Copper cadmium germanium selenide's forbidden gap is approximately 1.2 eV.

CuGaSSe is a semiconductor whose forbidden gap is 2.08 eV.